Table 5. Gap of some solids
Material	E_g (eV)
BaScCuS3	2.06
BaSF	2.7
Ba1.812H2.618Br	3.1
Ba2YGaTe5	1.08
Ba1.724H2.447Cl	3.1
Ba2SrSc2Cu2S2O5	3.12
Na2Ba6Si46	0
Ba2InSbSe5	1.92
BaNbO2N	1.7
Ba3Zr2S7	1.28